For CeRh, the band gap is zero. InRh2U2 is a metal, with no band gap. For Sc6RhTe2, the band gap is zero. RhTe2 is a metal (Eg = 0 eV). RhAsS possesses a band gap of about 1.2 eV. RhSe2 is a semiconductor whose band gap is about 0.6 eV. The band gap of LaRhP is 0 eV, as it is metallic. The band gap of YRh3B is 0 eV, as it is metallic. The band gap of Rh2Te is 0 eV, as it is metallic. RhAs2's band gap is 1.15 eV.